composition & method & net moment [μB per formula unit] \\
\hline
ZrFe2 (Fd-3m, at 4.2 K) & experiment & 3.1 \\
FePd3 (Pm-3m, reduced to 0 K, by magnetic induction measurements) & experiment & 4.4 \\
BaIrO3 (C2/m, a weak ferromagnet's, saturated only at 20 T, at 5 K) & experiment & 0.03 \\
DyAl2 (Fd-3m, give or take 0.1, extrapolated to infinite field, at 2 K, by magnetometry, on a polycrystal) & experiment & 9.9 \\
EuRhIn (Pnma, give or take 0.1, in a field of 5.5 T, at 4 K, from the magnetisation) & experiment & 6.7 \\
MnAu4 (I4/m, at 4 K, by SQUID magnetometry, on a polycrystal) & experiment & 4.1 \\
Lu6Mn23 (Fm-3m, from a rounded 0.4 μB per Mn atom, by magnetisation measurements) & experiment & 9.2 \\
Mn3O4 (I41/amd, the net moment of a spiral magnetic structure, on a single crystal) & experiment & 1.9 \\
MnGaGe (P4/nmm, at 4.2 K, from the saturation magnetisation) & experiment & 1.7 \\
EuO (Fm-3m, at 5 K, by SQUID magnetometry, on a film) & experiment & 7 \\
Co2TiAl (Fm-3m) & experiment & 0.74 \\
Al(FeB)2 (Cmmm, at 2 K, by magnetometry, on a single crystal) & experiment & 2.4 \\
TiCo2Ge (Fm-3m, roughly, at 2 K, by SQUID magnetometry, on a polycrystal) & experiment & 2 \\